Some typical values of the band gap are 5.2 eV for CsSc(SeO3)2, 7.0 eV for CaO, 3.44 eV for Zn2TiO4, 1.7 eV for BaNbO2N, 6.26 eV for RbZn2BO3Cl2, 2.96 eV for Li2Co(WO4)2, 7.5 eV for Li2CO3, 3.1 eV for NdCrO3, 3.59 eV for CdMoTeO6 and 6.19 eV for BaAl2B2O7.